For InPS4, the bandgap is around 3.44 eV.

The bandgap in Cs2Hg3S4 amounts to about 2.81 eV.

How wide is the bandgap in Pb5Sb4S11? It's approximately 1.32 eV.

For Cu2GeS1.8Se1.2, E_g = 1.43 eV.

Cu2ZnSn0.5Ge0.5S4 has a 1.94 eV bandgap.

Zinc disulfide (ZnS2) has a 2.7 eV bandgap.